Calcium pyroniobate possesses a band gap of around 4.3 eV.

LiNb0.3Ta0.7O3 possesses a band gap of 4.09 eV.

NbC0.5 has no band gap: it is a metal.

With a band gap of about 2.0 eV, calcium niobium oxynitride is a semiconductor.

The band gap of Nb5GaSn2 is 0 eV, as it is metallic.

Nb2PdS5 is a metal, with no band gap.

Nb3B4 has no band gap: it is a metal.

Lu3NbO7 is a wide-gap material with a band gap of about 3.8 eV.

Diniobium nitride is metallic, so its band gap is 0 eV.

For niobium disilicide (NbSi2), the band gap is zero.